Forbidden gap
- Ca5As2(NH)2: 2.01 eV
- Hg(CNO)2: 4.4 eV
- C18H42Bi2I9N3: 2.02 eV
- BTON: 1.8 eV